Table 5. Bandgap of some solids
Material	$E_g$ (eV)
Mg	0
Mg3Sb1.4Bi0.6	0.27
Cu2MgSn3S8	1.65
Mg3Sb1.5Bi0.5	0.28